Some typical values of the band gap are 2.1 eV for CsSnBr2Cl and 2.92 eV for CsInSnS4.